Values from experiment

compound	value (measured) [A]
MnO2 (Pnma): Lattice constant c (repeat along the octahedral chains) of MnO2 in the rutile structure (pyrolusite, P42/mnm) at room conditions; the chain repeat in Pnma ramsdellite from the same specimen is shorter, 2.8610 A	2.8739
KBe2BO3F2 (R-3c, powder, 295 K): Lattice constant a (hexagonal axes) of the R-3c phase under 10.2 GPa of hydrostatic (not uniaxial) pressure, up from 4.429 A at ambient pressure, while c falls from 37.11 to 30.28 A	4.44